Eg(Al0.2Ga1.8O3) = 4.79 eV.

How wide is the band gap in Al₂Se₃? It's 3.1 eV.

Going from CaAl₂S₄ to SrAl₁₂O₁₉, the band gap rises from 4.63 eV to 7.6 eV.